The band gap is 4.1 eV for bismuth orthogermanate (Bi4Ge3O12), 3.48 eV for Cd(SbO3)2, 4.73 eV for europium orthoniobate and 0 eV for ruthenia.